Si2N2O (Cmc21): Average linear compressibility along a, -(1/a) da/dP, between ambient pressure and 23 kbar (positive means that the axis shortens under pressure); uncertainty 2 in the same unit by measurement -> value 21 1e-5 1/kbar